Laboratory data

compound	heat capacity (measured) [J/(mol K)]
CoCl2 (R-3m, 298.15 K)	78.51
NiFeTiSn (F-43m, ceramic, cubic LiMgPdSn-type (Y-type) Heusler, 300 K)	105
Al2O3 (R-3c, 300 K)	80
Ta2AlC (P63/mmc, polycrystal, 298 K)	93.6
MnO (Fm-3m, 300 K)	44.18
Yb (Fm-3m, 298.15 K)	26.7
Sc2O3 (Ia-3, 298.15 K)	94.2
Ca3Fe2Si3O12 (Ia-3d, 298.15 K)	351.8
EuPO4 (P21/c, 298 K)	113